FeSb2Te's bandgap is 0.27 eV. FeGe2 is a metal ($E_g$ = 0 eV). CuFe2Ge2 is metallic, so its bandgap is 0 eV. FeTe2's bandgap is 0.92 eV. RbFe2As2 is metallic, so its bandgap is 0 eV. For Al(FeB)2, the bandgap is zero.